Table 7. Band gap of some solids
Material	Eg (eV)
CsTaGeS5	1.99
Cs2SnCl2.68Br3.32	3.55
Cs2NaScI6	3.1
CsSnBrCl2	2.42
CsSnBr2Cl	2.1
CsCu2Br3	3.89